For cobalt diantimonide (CoSb2), the band gap is around 0.17 eV. UCo2Zn20 is metallic, so its band gap is 0 eV. Dicobalt silicide (Co2Si) is a metallic conductor, and has no band gap. Cobalt ditelluride has a band gap of 0 eV. It is a metal.